KZn2BO3Br2 ($E_g$ = 5.93 eV) is an insulator.

Sr2ZnTeO6's bandgap is 4.14 eV.

For Zn2Mo3O8, the bandgap is around 1.9 eV.

For CsZnHoTe3, $E_g$ = 2.12 eV.

The bandgap of Cd0.877Zn0.123Te is approximately 1.58 eV.

What is the bandgap of Li0.95Zn0.05Ge1.95Ga0.05N3? It is around 3.81 eV.

The conduction band of CsZnGdTe3 lies 2.12 eV above its valence band.

Be0.6Zn0.4O has a bandgap of approximately 5.01 eV.

Another example is Li0.9Zn0.1Ge1.9Ga0.1N3, with a bandgap of 3.72 eV.

ZnIn2S4 (hexagonal) is characterized by a bandgap of 2.29 eV.